Eg(LiNb0.94Ta0.06O3) = 3.87 eV.

Zr0.25Nb0.75 is a metal (Eg = 0 eV).

It takes about 0.12 eV to lift an electron across the bandgap of GaNb4Se8.

Another example is NaNbO3, with a bandgap of around 3.4 eV.

Eg(K3Li2Nb5O15) = 3.2 eV.

K4Nb6O17 is a wide-gap material. Its bandgap is 3.3 eV.

CoNb3S6 is a metal (Eg = 0 eV).

Nb3Pb is a metal, with no bandgap.

Nb3Rh is metallic, so its bandgap is 0 eV.

The bandgap of Sr2YNbO6 is 3.9 eV.